## HgSe (F-43m, polycrystal, 300 K): Rise of the gap E(Γ6) − E(Γ8) of Hg1-xMnxSe per 1% of Hg replaced by Mn, at 300 K, from a linear fit for x below 0.15 (intercept −0.094 eV at x = 0; a negative gap means inverted bands)
Measured results
value: 0.036 eV per % Mn